Cerium (Ce) is metallic, so its band gap is 0 eV. With a band gap of 1.69 eV, CeV₂BiO₈ is a semiconductor. Eg(CeYbS₃) = 1.3 eV. CeAuSb₂ is metallic, so its band gap is 0 eV.